Table 8. Energy gap of some solids
Material	Eg (eV)
thulium vanadate	3.7
Na2CaV4O12	2.92